Some typical values of the band gap are 1.8 eV for AgIn₅S₈, 1.72 eV for silver tetraiodobismuthate, 1.8 eV for Al0.08In1.92Se3, 0 eV for TaNi₂Al, 0.7 eV for Sr₃AlSb₃ and 0 eV for Nb₃Al₂N.